| Material | Band gap (eV) |
|---|---|
| Hg3TaF6 | 0 |
| terbium orthochromite | 3.27 |
| Ba2TbBiO6 | 0.92 |
| terbium sesquioxide (Tb2O3) | 3.8 |